Experiments find that YZn (Pm-3m) has a bulk modulus of 64 GPa.

Experiment gives MgAl2O4 (Fd-3m, spinel, 300 K) a bulk modulus of 192 GPa.